Laboratory data

## VFe (Im-3m)
Measured results
unit cell: a = 2.916 Å

## Gd6FeBi2 (P-62m, 290 K)
Measured results
unit cell: a = 8.366 Å, c = 4.24 Å, 28.56 Å³ per atom

## CeAuGe (P63mc, powder, 15 K)
Measured results
unit cell: a = 4.457 Å, c = 7.852 Å

## EuMn2O5 (Pbam)
Measured results
unit cell: a = 7.392 Å, b = 8.565 Å, c = 5.69 Å, 11.26 Å³ per atom

## Li2PrO3 (Cmmm)
Measured results
unit cell: a = 4.453 Å, b = 9.574 Å, c = 3.494 Å, 12.41 Å³ per atom

## Ni3S2 (R32)
Measured results
unit cell: a = 5.731 Å, c = 7.119 Å, 13.50 Å³ per atom

## BiF3 (P-43m)
Measured results
unit cell: a = 5.853 Å, 12.53 Å³ per atom

## Hg0.933Ba2CuO4.16 (P4/mmm, 150 K)
Measured results
unit cell: a = 3.876 Å, c = 9.48 Å

## Gd3Pd7P4 (C2/m, 293 K)
Measured results
unit cell: a = 15.348 Å, b = 3.999 Å, c = 9.386 Å

## LaAl0.42Ge0.58 (Cmcm)
Measured results
unit cell: a = 4.559 Å, b = 11.611 Å, c = 4.181 Å

## MgB1.85C0.15 (P6/mmm)
Measured results
unit cell: a = 3.052 Å, c = 3.522 Å

## CuInS2 (I-42d)
Measured results
unit cell: a = 5.51 Å, c = 11.06 Å